Some typical values of the band gap are 2.45 eV for aluminum monophosphide, 3.0 eV for manganese thiophosphate (MnPS3), 0.4 eV for osmium tetraphosphide, 3.2 eV for Cu2PHO5, 1.35 eV for copper selenophosphate (Cu3PSe4) and 5.1 eV for lithium nickel phosphate (LiNiPO4).